Mg2SiO4 (Pnma, 295 K) was studied experimentally, and its bulk modulus equals 129.5 GPa.
TiO2 (P42/mnm) was studied experimentally, and its bulk modulus equals 213 GPa.
As measured, Bi2O3 (P31c) is found to have a bulk modulus of 32.8 GPa.
As measured, ThSe (Fm-3m) is found to have a bulk modulus of 125 GPa.
As measured, Np (Pnma, 295 K) is found to have a bulk modulus of 118 GPa.
As measured, FeSe (Cmme, powder, 50 K) is found to have a bulk modulus of 33 GPa.
CaCO3 (R-3c) was studied experimentally, and its bulk modulus equals 73.5 GPa.
Cu (Fm-3m, 300 K) was studied experimentally, and its bulk modulus equals 137.1 GPa.
KBr (Fm-3m, 295 K) was studied experimentally, and its bulk modulus equals 15.2 GPa.
C42H28 (P-1) was studied experimentally, and its bulk modulus equals 9.54 GPa.
As measured, C10H10Ru (Pnma) is found to have a bulk modulus of 9.68 GPa.
Zn(CrS2)2 (Fd-3m, powder, 300 K) was studied experimentally, and its bulk modulus equals 96 GPa.
As measured, CuCl (F-43m) is found to have a bulk modulus of 39.8 GPa.
As measured, Cu (Fm-3m, fcc, 300 K) is found to have a bulk modulus of 136.2 GPa.
LaMnO3 (Pnma) was studied experimentally, and its bulk modulus equals 97 GPa.
Sn3N4 (Fd-3m, powder) was studied experimentally, and its bulk modulus equals 158 GPa.
As measured, NpAs (Fm-3m) is found to have a bulk modulus of 70 GPa.
As measured, Li0.12Co0.88O (Fm-3m, disordered rock-salt, 300 K) is found to have a bulk modulus of 171 GPa.
CrSi2 (P6422) was studied experimentally, and its bulk modulus equals 172 GPa.
Mg0.73Fe0.27O (Fm-3m) was studied experimentally, and its bulk modulus equals 158.4 GPa.
FePS3 (C2/m, powder, low-pressure layered honeycomb phase, monoclinic) was studied experimentally, and its bulk modulus equals 61.1 GPa.
CoF2 (P42/mnm, at room temperature, by x-ray diffraction under pressure) was studied experimentally, and its bulk modulus equals 104 GPa.
As measured, Mo2B (I4/mcm, powder) is found to have a bulk modulus of 310 GPa.
As measured, Cd3As2 (I41/acd, powder, tetragonal phase I, 300 K) is found to have a bulk modulus of 54 GPa.
As measured, MnTe2 (Pa-3, powder) is found to have a bulk modulus of 34.6 GPa.
As measured, TiH2 (I4/mmm, powder) is found to have a bulk modulus of 146 GPa.
As measured, BiTeI (P3m1) is found to have a bulk modulus of 20.5 GPa.
As measured, LaFe4P12 (Im-3, powder) is found to have a bulk modulus of 150 GPa.
BaS (Fm-3m) was studied experimentally, and its bulk modulus equals 55.1 GPa.
LiFeAs (P4/nmm, powder) was studied experimentally, and its bulk modulus equals 57.3 GPa.
Fe4O5 (Cmcm, high-pressure Fe4O5) was studied experimentally, and its bulk modulus equals 185.7 GPa.
As measured, KZnF3 (Pm-3m) is found to have a bulk modulus of 80 GPa.